NaTePO5
Band gap: 3.83 eV

RuPAs
Band gap: 0.8 eV

RbPAuSe3
Band gap: 1.95 eV

Ga0.51In0.49P
Band gap: 1.9 eV